Ba3In2Cu2Se2O5 and In2FeS3.6Se0.4 have band gaps of 1.32 and 1.33 eV, respectively. MnCu2GeSe4 is known to have a band gap of 1.48 eV. HgEuGeSe4 is a semiconductor. Its band gap is approximately 1.97 eV.